Ca4Bi6O13 is a semiconductor with a bandgap of 2.82 eV.

C4H8N2O3 has a 4.95 eV bandgap.

Potassium graphite is a metal (E_g = 0 eV).

C14H10 has a 3.9 eV bandgap.

For tungsten carbide, the bandgap is zero.

What is the bandgap of Nb2CS2? It has none, as it is a metal.

The valence and conduction bands of C (diamond) are separated by 5.47 eV.

For B4.3C, the bandgap is approximately 2.09 eV.

Y2FeC4 has a bandgap of 0 eV. It is a metal.

The accepted value for the bandgap of C16H22Br6F2N2Sn is 2.58 eV.